Tm2O3 has a 5.4 eV band gap.

Tm is a metal (E_g = 0 eV).

Tm2Fe3Si5 is a metallic conductor, and has no band gap.

Tm(FeGe)2 is a metal (E_g = 0 eV).

Pd2SnTm is metallic, so its band gap is 0 eV.

Nb3Tl has no band gap: it is a metal.

TlErP2Se6 possesses a band gap of approximately 2.13 eV.

What is the band gap of TlMo6O17? It has none, as it is a metal.

Consider TlInS2, which has a band gap of 2.2 eV.

The valence and conduction bands of Tl3PS4 are separated by 2.2 eV.